Table 6. Band-gap energy of some solids
Material	E_g (eV)
ytterbium orthoniobate (YbNbO₄)	4.9
YbCuAl	0
ytterbium monosulfide	1.0
YbInCu₄	0
ytterbium vanadate	3.79
Yb(MnSb)₂	0.4
YbC₆	0
Na₂ZnGe₂S₆	3.25
copper zinc tin selenide (Cu₂ZnSnSe₄)	1.0
Zn₂InGaO₅	3.23